Band gap
- Cu₆Si₆O₁₈: 3.52 eV
- Nd₂O₃: 4.6 eV
- Zn0.24Ga0.76N0.76O0.24: 2.78 eV
- AsHfOs: 0 eV
- Ca₂FeOsO₆: 1.2 eV
- OsAs₂: 0.9 eV
- OsSi₂: 1.4 eV
- Os₄Al₁₃: 0 eV
- OsS₂: 2.0 eV
- Sc₆OsTe₂: 0 eV